Ba2MgMoO6 (Eg = 2.7 eV) is a semiconductor.

Magnesium silicon nitride (MgSiN2) has a wider energy gap (5.6 eV) than Mg(ScS2)2 (3.0 eV).

Mg3Sb1.4Bi0.6 is known to have an energy gap of 0.27 eV.